Another example is K2Zn3Se4, with a band gap of 3.0 eV. The accepted value for the band gap of Cs2KBiCl6 is 3.35 eV. How wide is the band gap in KHgAs? It's 0.14 eV. The band gap in K7NbAs4 amounts to about 1.8 eV. Potassium bismuthate (KBiO3) is a semiconductor whose band gap is 2.04 eV. Eg(KSb) = 0.9 eV. Potassium dithioferrate exhibits a band gap of about 0.35 eV. Perchlorate of potash (KClO4) has a 6.0 eV band gap. The band gap in potassium dihydrogen phosphate (KH2PO4) amounts to approximately 7.0 eV. For K2Hg3Sn2S8, Eg = 2.4 eV.